Ga4B2O9 exhibits a band gap of 4.46 eV. B6Th is a metal (Eg = 0 eV). Re3B is a metal, with no band gap. The band gap of ErB4Rh4 is 0 eV, as it is metallic.